Table 4. Band gap of some solids
Material	Eg (eV)
CaTaO2N	2.4
CaAl2S4	4.63